For KPbBiSe3, the gap is 0.58 eV. The gap is 2.36 eV in K2Sn2S5, against 1.6 eV in KBiFe2O5. Another example is KLaTiO4, with a gap of about 4.09 eV.